It takes 6.2 eV to lift an electron across the band gap of Si₄Al₂O₂N₆. LaRuSi₃ has no band gap: it is a metal.